Band gap
- Sb₂Zr₃: 0 eV
- Zr₅Si₃: 0 eV
- zirconium trisulphide: 2.1 eV
- SnZr0.58Ti0.42Se3: 0.78 eV
- Zr0.25Nb0.75: 0 eV
- BZO (BaZrO₃): 5.3 eV
- Zr₃Pb: 0 eV
- Ba₃Zr₂S₇: 1.28 eV
- BaHf0.54Zr0.46S3: 1.94 eV
- zirconium monosilicide (ZrSi): 0 eV